- C9H3F5O2 (P-1, 100 K): unit cell (experimental) 10.88 Å³ per atom
- Mn3As (Cmcm): unit cell (experimental) c = 3.788 Å
- CeNiSb3 (Pbcm, alpha, orthorhombic): unit cell (experimental) a = 12.634 Å, b = 6.204 Å, c = 18.37 Å
- Bi2Te2S (R-3m): unit cell (experimental) a = 4.317 Å, c = 30.013 Å, 32.29 Å³ per atom
- C6H4Cl5Mo2Se4 (R-3, 100 K): unit cell (experimental) a = 16.94 Å, c = 14.097 Å, 18.54 Å³ per atom
- C10H8ClN3 (P-1, 100 K): unit cell (experimental) a = 3.775 Å, b = 10.059 Å, c = 12.012 Å
- C10H18Br2N4S2Sn (P-1, 293 K): unit cell (experimental) a = 8.641 Å, b = 7.236 Å, c = 7.337 Å
- C14H12CdN8S2 (P-1, 296 K): unit cell (experimental) 12.01 Å³ per atom